Table 2. Forbidden gap of some solids
Material	$E_g$ (eV)
Cs2SnCl5.77Br0.23	4.63
CsSnCl₃	2.8